In the laboratory, SnS2 (P-3m1, film, hexagonal CdI2 type, optical absorption, 300 K) shows a band gap of 2.24 eV. According to lab measurements, InN (P63mc, film, photoluminescence) has a band gap of 0.65 eV. According to lab measurements, InAs (F-43m) has a band gap of 0.36 eV. In the laboratory, AlN (F-43m, film) shows a band gap of 5.34 eV.